SeBr (Aea2) by measurement -> unit cell a = 14.069 Å, b = 6.744 Å, c = 5.309 Å
NH5LaC5O9S2 (P-1, 293 K) by measurement -> unit cell 11.38 Å³ per atom
Fe0.98Os0.02Si (P213, 295 K) by measurement -> unit cell a = 4.492 Å
LaY(FeO3)2 (Pnma) by measurement -> unit cell a = 5.562 Å, b = 7.733 Å, c = 5.415 Å
KGaSb4 (Pnma, powder) by measurement -> unit cell a = 10.347 Å, b = 4.201 Å, c = 17.807 Å
CuC5O2N3H5I (P21/c, 298 K) by measurement -> unit cell 12.17 Å³ per atom
Nb0.8Ti0.2FeSb (F-43m, 95.3% dense) by measurement -> unit cell a = 5.94 Å
TiW (Im-3m) by measurement -> unit cell a = 3.186 Å
Ca2Eu8(SiO4)6O2 (P63/m, powder, hexagonal oxyapatite, 295 K) by measurement -> unit cell a = 9.441 Å, c = 6.918 Å
Cs10Pd(PSe4)4 (P-42c) by measurement -> unit cell a = 13.949 Å, c = 11.527 Å
V4Fe2O13 (P21/c) by measurement -> unit cell 14.66 Å³ per atom
Cs3MgH5 (I4/mcm) by measurement -> unit cell a = 8.402 Å, c = 12.695 Å, 24.90 Å³ per atom
SrPd2Si2 (I4/mmm, powder) by measurement -> unit cell a = 4.31 Å, c = 9.876 Å
SrPd5 (P6/mmm) by measurement -> unit cell a = 5.383 Å, c = 4.392 Å, 18.37 Å³ per atom
Rb4SnO4 (P-1, 293 K) by measurement -> unit cell 22.45 Å³ per atom
K4VP2S9 (Pna21, 180 K) by measurement -> unit cell a = 19.359 Å, b = 6.766 Å, c = 12.787 Å, 26.17 Å³ per atom
SrAlF5 (P21/c, 295 K) by measurement -> unit cell 12.76 Å³ per atom
InGe3Te4 (Fm-3m) by measurement -> unit cell a = 5.97 Å
FeMnV4O8 (Fd-3m) by measurement -> unit cell a = 8.465 Å
TbBO3 (C2/c, powder) by measurement -> unit cell a = 11.43 Å, b = 6.604 Å, c = 9.641 Å
H8C4NClO2F2 (P21/c, 223 K) by measurement -> unit cell 9.47 Å³ per atom
PtMnSb (F-43m) by measurement -> unit cell a = 6.201 Å
InPd3 (I4/mmm) by measurement -> unit cell a = 4.1 Å, c = 7.476 Å
YNiGe3 (Cmmm, powder, orthorhombic SmNiGe3-type, Cmmm setting, 300 K) by measurement -> unit cell a = 4.054 Å, b = 21.52 Å, c = 4.062 Å